TaIrGe exhibits a forbidden gap of 1.64 eV.

RbTaN2's forbidden gap is around 2.5 eV.

Na2Ta4O11 has a forbidden gap of about 4.3 eV.

Ta is metallic, so its forbidden gap is 0 eV.